The bandgap is 2.15 eV for Gd2FeSbO7, 2.99 eV for Pb5(VO4)3Cl, 1.2 eV for Ca2FeOsO6 and 6.0 eV for La2O3.